Measured properties

compound	standard entropy (lab-measured) [J/(mol K)]
RbBrO3 (R3m, 298.15 K)	161.1
C6H14N2O2 (P21, powder, 298.15 K)	240.7
CsPbI3 (Pnma, give or take 1.8, at 298 K, by relaxation calorimetry)	300
DyBr3 (R-3, 298.15 K)	212.3
GaTe (C2/m, 298 K)	80.7
UO2 (Fm-3m, 298 K)	77.04
CoS2 (Pa-3, 298.15 K)	74.79
Cd(HO)2 (P-3m1, powder, 298.15 K)	96
UAs2 (P4/nmm, 298.15 K)	123.1
Y2Ti2O7 (Fd-3m, 298.15 K)	211
AlN (P63mc, 298.15 K)	20.2
BaH2Br2O7 (C2/c, 298 K)	292.4